Table 8. Band gap of some solids
Material	$E_g$ (eV)
Si0.068Ge0.916Sn0.016	0.71
SnTe	0.18